Laboratory data

- Ca1.001Mg0.987Fe0.010Mn0.002C2O6 (R-3): unit cell (lab-measured) a = 4.806 Å, c = 16.006 Å
- Cs2PbCl6 (Fm-3m): unit cell (lab-measured) a = 10.436 Å, 31.57 Å³ per atom
- Nb3Rh0.9Co0.1 (Pm-3n): unit cell (lab-measured) a = 5.135 Å
- InCuTe2 (I-42d, polycrystal): unit cell (lab-measured) a = 6.193 Å, c = 12.423 Å
- Gd2Ti2O7 (Fd-3m, powder, pyrochlore): unit cell (lab-measured) a = 10.17 Å
- MnH6C2O6 (P21/c): unit cell (lab-measured) 10.10 Å³ per atom
- C12H4Br2I2O2S4 (P-1, 300 K): unit cell (lab-measured) a = 7.008 Å, b = 7.571 Å, c = 9.696 Å
- NiTeO4 (P21/c, powder): unit cell (lab-measured) b = 4.647 Å
- C14H18Cl4MoN2 (C2/m, 293 K): unit cell (lab-measured) 11.22 Å³ per atom
- NdRhIn5 (P4/mmm): unit cell (lab-measured) a = 4.63 Å, c = 7.501 Å
- GdAgSb2 (P4/nmm, polycrystal): unit cell (lab-measured) a = 4.295 Å, c = 10.5 Å
- Li5NCl2 (Fm-3m, powder, disordered antifluorite): unit cell (lab-measured) a = 5.396 Å
- PrFeSb3 (Pbcm, 298 K): unit cell (lab-measured) a = 12.749 Å, b = 6.173 Å, c = 12.159 Å, 23.92 Å³ per atom
- CuC2N10H3 (P21/c, 298 K): unit cell (lab-measured) 11.21 Å³ per atom
- Cs3Tl2Cl9 (R-3c): unit cell (lab-measured) a = 12.796 Å, c = 18.297 Å, 30.89 Å³ per atom
- Zn4As2O9 (P21/c): unit cell (lab-measured) 11.88 Å³ per atom